The band gap in CsAu(IO3)4 amounts to approximately 2.6 eV. The valence and conduction bands of PbCO3 are separated by 4.4 eV. Eg(Bi12TiO20) = 3.1 eV. For NdCuO2, the band gap is 3.14 eV. PbVO2(SeO3)F is known to have a band gap of 2.69 eV. What is the band gap of SrIrO3? It has none, as it is a metal.